Values from experiment

Q: What transition pressure has been measured for LuVO4 (I41/amd, to the scheelite type, at room temperature, by x-ray diffraction, on a powder)?
A: 8.9 GPa.

Task: give the experimental result for CdCr2Se4 (Fd-3m, roughly, to a tetragonal structure, by x-ray diffraction, on a powder).
Answer: transition pressure 10 GPa

Task: give the experimental result for COS (R3m, to a Cm phase of bent molecules, at room temperature, by x-ray diffraction, on a polycrystal).
Answer: transition pressure 9 GPa

Task: give the experimental result for EuCo2P2 (I4/mmm, to a collapsed tetragonal structure).
Answer: transition pressure 3.1 GPa

Q: What transition pressure has been measured for CaMoO4 (I41/a, roughly, to a monoclinic fergusonite-type structure, by Raman spectroscopy and optical absorption, on a single crystal)?
A: 15 GPa.

Task: give the experimental result for LaP (Fm-3m, roughly, to a distorted CsCl type).
Answer: transition pressure 24 GPa

Task: give the experimental result for GeV4S8 (F-43m, to an orthorhombic structure, complete at 54 GPa, at room temperature, by x-ray diffraction, on a powder).
Answer: transition pressure 34 GPa